As measured, MnF2 (P42/mnm, at 632 nm) is found to have a birefringence of 0.029.
CdTeMoO6 (P-421m, at 514 nm, optically negative) was studied experimentally, and its birefringence equals 0.29.
As measured, YAl3(BO3)4 (R32, at 1064 nm) is found to have a birefringence of 0.068.
Te2P2O9 (Cc, at 1013.98 nm) was studied experimentally, and its birefringence equals 0.11.